MnZn(GeN2)2 is characterized by a bandgap of 2.6 eV.

What is the bandgap of Mn3AlN? It has none, as it is a metal.

Take the bandgap of CuNbN2 to be 1.3 eV.

Eg(AgCNO) = 4.0 eV.